Ca3Cu2O4Cl2 is known to have a band gap of 1.4 eV.

CaCe2S4 has a 2.15 eV band gap.

The valence and conduction bands of tricalcium tungstate (Ca3WO6) are separated by around 3.6 eV.

Calcium diiodide possesses a band gap of about 6.0 eV.